Nb₃S₄
Forbidden gap: 0 eV

KBiS₂ (alloy)
Forbidden gap: 1.23 eV

K₂SnAs₂S₆
Forbidden gap: 1.89 eV

MnC₂(SN)₂
Forbidden gap: 4.2 eV

NbS₂Cl₂
Forbidden gap: 1.89 eV

Cu0.635Ga0.62Ge0.375S2
Forbidden gap: 2.29 eV